Y4Ti(SeO)4 has a band gap of 0.32 eV. Diyttrium dioxide sulfide has a 4.7 eV band gap.